NaSbTe2 is a narrow-gap material whose band gap is 0.47 eV.

K2CsSb is characterized by a band gap of 1.0 eV.

The band gap of ruthenium diantimonide (RuSb2) (0.3 eV) is narrower than that of gallium antimonide (GaSb) (0.7 eV).

Nb5Sb4 is a metallic conductor, and has no band gap.

The band gap in Ba2DySbO6 amounts to 4.52 eV.

How wide is the band gap in Cs3Sb0.48Bi1.52Cl9? It's 2.88 eV.

The valence and conduction bands of Ca6Sb0.94Bi1.06N2 are separated by 1.1 eV.

Antimony sulfobromide is a semiconductor whose band gap is 2.22 eV.

The conduction band of Cs3Bi1.2Sb0.8Br9 lies about 2.47 eV above its valence band.